Reported measurements

[experimental] C3H6ON10 (P21/c, 293 K): unit cell = 10.10 Å³ per atom
[experimental] LaMn2Si1.56Ge0.44 (I4/mmm, 295 K): unit cell = a = 4.131 Å, c = 10.675 Å
[experimental] BaZnTeS (Cmcm, 293 K): unit cell = a = 4.378 Å, b = 14.528 Å, c = 7.092 Å
[experimental] SnS0.83Se1.17 (P-3m1): unit cell = c = 6.05 Å
[experimental] UH8C4N2O6 (C2/c, 193 K): unit cell = 10.05 Å³ per atom
[experimental] MnO (Fm-3m): unit cell = a = 4.446 Å, 10.99 Å³ per atom
[experimental] BW2 (I4/mcm): unit cell = a = 5.568 Å, c = 4.744 Å, 12.26 Å³ per atom
[experimental] Ta3Se12I (P-421c, 100 K): unit cell = a = 9.436 Å, c = 19.046 Å
[experimental] Ca0.81Sr0.19Co1.90As2 (I4/mmm): unit cell = a = 3.987 Å, c = 10.536 Å
[experimental] DyC3O5N9H2 (Fmm2, 296 K): unit cell = a = 6.665 Å, b = 11.28 Å, c = 14.213 Å, 13.36 Å³ per atom
[experimental] NiTe2 (P-3m1): unit cell = a = 3.86 Å, c = 5.27 Å
[experimental] LiMnVO4 (Cmcm, 297 K): unit cell = a = 5.764 Å, b = 8.742 Å, c = 6.363 Å, 11.45 Å³ per atom
[experimental] BaAl9Fe2 (P6/mmm, powder, 300 K): unit cell = a = 8.019 Å, c = 3.935 Å
[experimental] Zr (P63/mmc, hcp (alpha), 298 K): unit cell = a = 3.233 Å, c = 5.146 Å
[experimental] Mn2SnC10Br2O10 (P21/c): unit cell = 18.42 Å³ per atom
[experimental] Ga4GeO8 (C2/m): unit cell = 10.84 Å³ per atom
[experimental] Ge1.59Bi1.94Te5 (P-3m1, 300 K): unit cell = a = 4.283 Å, c = 17.352 Å
[experimental] NbCo2 (Fd-3m, powder): unit cell = a = 6.784 Å
[experimental] YNiAl4Ge2 (R-3m, polycrystal): unit cell = a = 4.083 Å, c = 30.845 Å
[experimental] Cs2OsBr6 (Fm-3m, 250 K): unit cell = a = 10.646 Å
[experimental] Mg3V1.92Nb0.08O8 (Cmce, 298 K): unit cell = a = 6.065 Å, b = 11.458 Å, c = 8.324 Å
[experimental] Ba2SnO4 (I4/mmm, powder): unit cell = c = 13.299 Å
[experimental] H20PtC3N2Cl2O5 (P-1, 150 K): unit cell = 9.32 Å³ per atom
[experimental] ThTeSO7 (P21/c, 100 K): unit cell = 13.85 Å³ per atom